Experimental results

KZrCuS3 (Cmcm, at an unstated temperature, by diffuse reflectance, on a powder) by measurement -> optical gap 1.4 eV